Table 7. Band gap of some solids
Material	Eg (eV)
nickel thiogallate (NiGa2S4)	1.5
Ag2PbGeS4	1.68
KSbP2S6	2.9
GeS0.63Se0.37	1.42
K(NiS)2	0
SiSn2S4	2.0
MgY2S4	2.38
lithium hexathiohypodiphosphate (Li4P2S6)	3.74
iron silicon sulfide (Fe2SiS4)	1.54
Ag3CuS2	1.05